| Crystal | Bandgap (eV) |
|---|---|
| Na2In2GeSe6 | 2.47 |
| Cs2NaYI6 | 3.65 |